Dy4O4Se3 is known to have a band gap of around 1.32 eV.

Dy(FeGe)2 has no band gap: it is a metal.

Another example is DyOCl, with a band gap of approximately 5.72 eV.

With a band gap of 2.0 eV, CsCuCe2S6 is a semiconductor.

The accepted value for the band gap of Cu2CdGeSe4 is approximately 1.2 eV.

K2TiCu2S4 has a 2.04 eV band gap.